Band gap
- TaP: 0 eV
- LuPO₄: 8.27 eV